Calcium copper oxychloride has a wider bandgap (2.04 eV) than InCuSnS₄ (1.52 eV).

Ba₃In₂Cu₂S₂O₅ is a semiconductor. Its bandgap is around 1.77 eV.

Another example is EuErCuS₃, with a bandgap of 1.93 eV.